Reported measurements

Researchers measured LaP3O9 (C2221) and found that its Ce3+ absorption energy is 4.28 eV.
When LaF3 (P-3c1) is measured, the Ce3+ absorption energy is 4.98 eV.
Researchers measured GdAlO3 (Pnma) and found that its Ce3+ absorption energy is 4.09 eV.
Researchers measured LaScO3 (Pnma) and found that its Ce3+ absorption energy is 3.85 eV.